Rh₇B₃ has no bandgap: it is a metal. The bandgap in SrB₄O₇ amounts to around 10.33 eV.